Experimental results

## CoS2 (Pa-3): Slope dTc/dP of the ferromagnetic Curie temperature of CoS2 under pressure, from 121 K at ambient pressure; negative means Tc falls on compression
Experimental results
value: -5.1 K/GPa

## V4GaS8 (F-43m, powder): Approximate rise of the cubic-to-rhombohedral Jahn-Teller transition temperature of GaV4S8 (42 K at ambient pressure) per GPa of hydrostatic pressure (not uniaxial stress), up to about 1 GPa; positive means higher on compression
Experimental results
value: 1.3 K/GPa

## TiCo2Sn (Fm-3m): Pressure derivative of the ferromagnetic Curie temperature, dTc/dp, up to 1.27 GPa (negative: Tc falls on compression, from 376.76 K at ambient pressure)
Experimental results
value: -3.15 K/GPa

## MnAlGe (P4/nmm): Initial slope of the ferromagnetic Curie temperature of MnAlGe with applied pressure, dTc/dP, in the low-pressure region (overall compression, not uniaxial stress along [001]). Positive means Tc rises on compression. The slope falls gradually to about a tenth of this by 7.5 GPa
Experimental results
value: 9 K/GPa

## CeAlGe (I41md): Slope of the antiferromagnetic ordering (Néel) temperature of CeAlGe with hydrostatic pressure (not uniaxial stress), up to 2.52 GPa; positive means that TN, 5.1 K at ambient pressure, rises on compression
Experimental results
value: 0.64 K/GPa

## Fe (Fm-3m, nanostructure): Initial slope dTN/dp of the antiferromagnetic ordering (Néel) temperature of fcc γ-Fe under hydrostatic pressure: the linear coefficient of a polynomial fit up to 0.9 GPa, starting from TN = 67 K at ambient pressure. Negative means TN falls on compression, and the fall steepens at higher pressure
Experimental results
value: -12.8 K/GPa

## TiAu (Pmma, polycrystal): Pressure slope dTN/dP of the antiferromagnetic Néel temperature, from 2.2 to 5.8 GPa of quasi-hydrostatic pressure (positive: TN rises on compression)
Experimental results
value: 0.55 K/GPa

## B6O (R-3m): Approximate slope of the congruent melting temperature with pressure, dTm/dP (positive: melting point rises), between 4.3 GPa (about 2620 K) and 5.8 GPa (2710 ± 40 K)
Experimental results
value: 60 K/GPa

## NbB2 (P6/mmm, powder): Pressure slope dTc/dP of the superconducting transition temperature (midpoint of the resistance drop) of Nb-deficient niobium diboride with B/Nb = 2.26, up to 5.9 GPa; negative means Tc falls under compression
Experimental results
value: -0.104 K/GPa